Pb7Bi4Se13
Band gap: 0.29 eV

In0.8Ga1.2HgSe4
Band gap: 1.89 eV

Ag6HgSiSe6
Band gap: 1.0 eV

PbBi2Se4
Band gap: 0.32 eV

tin selenohypodiphosphate (Sn2P2Se6)
Band gap: 1.73 eV

zirconium triselenide
Band gap: 1.1 eV

K2Zn3Se4
Band gap: 3.0 eV

Li2ZnSnSe4
Band gap: 2.0 eV

AgFeSe2
Band gap: 0.23 eV

Pb0.97Sn0.03Se
Band gap: 0.24 eV